What is the band gap of CrCl3? It is about 3.0 eV.

It takes 3.5 eV to lift an electron across the band gap of HfNCl.

Hg3Se2Cl2 is a wide-gap material. Its band gap is 3.2 eV.

Cs3Sb1.48Bi0.52Cl9 has a 2.83 eV band gap.